The energy gap is 2.15 eV for BaPd(SeO3)2, 1.9 eV for CuNb2O6, 4.84 eV for RbH3(SeO3)2, 4.93 eV for DyNbO4, 2.5 eV for Fe10Ti10O35 and 3.7 eV for Cs2LiVO4.